CeCd3P3 has a 0.75 eV gap.

For SrCd2P2, the gap is approximately 1.29 eV.

Li6PS5I is characterized by a gap of 3.91 eV.

For IrP2, the gap is around 1.1 eV.